Table 3. Band gap of some solids
Material	E_g (eV)
Cd0.95Be0.05Te	1.64
OsBe₂	0
Ta₃Be₂	0
beryllium aluminum silicate (Be₃Al₂Si₆O₁₈)	8.9